| Compound | $E_g$ (eV) |
|---|---|
| UAsS | 0 |
| palladium disulfide | 0.7 |
| lithium thioindate | 3.57 |
| CsCuTeS₃ | 2.15 |
| Bi2Te1.6S1.4 | 0.2 |
| Cu2ZnSnS0.92Se3.08 | 1.19 |